Bi0.3Sb1.7Te3 has a 0.2 eV band gap.

The conduction band of Na3Sb lies about 1.1 eV above its valence band.

The band gap of Sr3SbN (1.15 eV) is narrower than that of Sr(SbO3)2 (5.0 eV).